Al0.9In1.1Se3 has a band gap of 2.3 eV.

UAu₂Al is a metallic conductor, and has no band gap.

What is the band gap of NpAl₂? It has none, as it is a metal.

What is the band gap of Ta₃Al? It has none, as it is a metal.